| Material | Band gap (eV) |
|---|---|
| Cs3Sb2I9 | 2.04 |
| (TaSe4)2I | 0.26 |
| Pb5S2I6 | 1.8 |
| LiI | 6.1 |
| Bi4ClI3O4 | 1.81 |
| CrI3 | 1.2 |